SrSi₆N₈ exhibits a gap of 3.6 eV. With a gap of around 6.3 eV, Sr₃Al₂O₆ is an insulator. It takes about 1.8 eV to lift an electron across the gap of SrNbO₂N. KSr₄B₃O₉ exhibits a gap of about 3.91 eV.